compound	elastic constant C13 (experimental) [GPa]
CaCO3 (R-3c)	53.5
TlInSe2 (I4/mcm)	8.93
ReB2 (P63/mmc, 295 K)	185
TiSi2 (Fddd)	86
HgBr (I4/mmm)	18.9
TiO2 (P42/mnm, 300 K)	147
LiNiPO4 (Pnma, 295 K)	71